Measured properties

MgB2 (P6/mmm, powder): Approximate equilibrium solubility limit of carbon on the boron site of MgB2, as x in Mg(B1-xCx)2, at 1200 degC and 1 atm; excess carbon precipitates as MgB2C2 | measured | value 0.07 fraction of B sites